Table 7. Band-gap energy of some solids
Material	Eg (eV)
Ca2GdSbO6	4.7
Gd4Ti(SeO)4	0.38
Li0.2Zn0.8Ge1.2Ga0.8N3	3.16
Cu2BaGeSe4	1.88
Co2MnGe	0
Sr1.3Pb0.7GeSe4	1.65